La2TeO6 exhibits a bandgap of around 4.3 eV.

BiTaO4 is a semiconductor whose bandgap is about 2.7 eV.

The bandgap in Sr0.95Ti0.995Cu0.005O3 amounts to around 3.3 eV.

BaTeO3 (P21/m) exhibits a bandgap of 3.7 eV.

Be0.6Zn0.4O has a 5.01 eV bandgap.

Ba3LaNb3O12 ($E_g$ = 4.07 eV) is a wide-gap material.